Na3Cu4S4
Energy gap: 0 eV

Na2Ta4O11
Energy gap: 4.3 eV